How wide is the bandgap in Na6Pb3(PS4)4? It's 2.7 eV. TlPb2Br0.5I4.5 has a bandgap of approximately 2.39 eV. La3Rh4Pb13 is a metal, with no bandgap. The valence and conduction bands of Cs2PbI2Cl2 are separated by 3.04 eV. The conduction band of PbGa2S4 lies 2.38 eV above its valence band. Pb5Sb4S11 has a 1.32 eV bandgap.